composition & method & ordered moment [μB] \\
\hline
Sr2CoCu2(SO)2 (I4/mmm, powder, for Co, 5 K) & experiment & 3.8 \\
RuBr3 (R-3, powder, BiI3-type honeycomb, for Ru, 3 K) & experiment & 0.74 \\
FePd3 (Pm-3m, ordered AuCu3 type, for Fe) & experiment & 2.73 \\
Fe8N (I4/mmm, nanostructure, for Fe) & experiment & 2.6 \\
NdGaCo4 (P6/mmm, for Co, 2 K) & experiment & 1.1 \\
Fe3Si (Fm-3m, for Fe) & experiment & 1.2 \\
ErFe2Si2 (I4/mmm, powder, for Er, 1.8 K) & experiment & 7.4 \\
Tb5Ni2In4 (Pbam, powder, for Tb, 2 K) & experiment & 6.7 \\